Table 4. Band gap of some solids
Material	Eg (eV)
CuBi(WO4)2	1.8
CsIn0.33W1.67O6	3.5
Zn3WN4	4.0
Ba0.75Sr1.25ZnWO6	3.58